Measurements on SrY2O4 (Pnma, polycrystal, 99% dense) yield a shear modulus of 64 GPa.